Table 3. Energy gap of some solids
Material	Eg (eV)
AgCdAsS₃	2.2
Pb₂As₂S₅	1.64
uranium arsenide (UAs)	0
KFe₂As₂	0